The valence and conduction bands of SrCd₂P₂ are separated by about 1.29 eV. SrNi₂As₂ is metallic, so its band gap is 0 eV. SrMnGe₂O₆ possesses a band gap of 3.39 eV. How wide is the band gap in Sr₂ZnTeO₆? It's around 4.14 eV. It takes 4.1 eV to lift an electron across the band gap of Sr₃GeOS₄. Na₂SrGeS₄ exhibits a band gap of 3.8 eV. Sr₂YTaO₆ is a wide-gap material. Its band gap is 4.7 eV. It takes about 5.38 eV to lift an electron across the band gap of Sr₂ScO₃F. SrPdGe₃ has no band gap: it is a metal. Sr₂ZnCu₂(SO)₂ has a band gap of around 2.7 eV.